BaScCuS₃ has a 2.06 eV energy gap.

How wide is the energy gap in S? It's about 2.6 eV.

TlSbS₂ is known to have an energy gap of about 1.56 eV.

What is the energy gap of PbTe0.5Se0.35S0.15? It is 0.33 eV.

The valence and conduction bands of Pb₄SCl₆ are separated by 2.5 eV.

NbS₃ (P21/m) is a narrow-gap material with an energy gap of 0.38 eV.